Table 5. Band-gap energy of some solids
Material	$E_g$ (eV)
Ba2As2Se5	1.45
Ba2InSbSe5	1.92